Measured properties

formula, source, value [K per at.% Co]
"Fe3Ge (P63/mmc, polycrystal): Approximate change in the ferromagnetic Curie temperature of hexagonal (Fe1-xCox)3.3Ge per 1% of the Fe replaced by Co, for x up to 0.10 (negative means it falls; 628 K without Co)", experimental, -3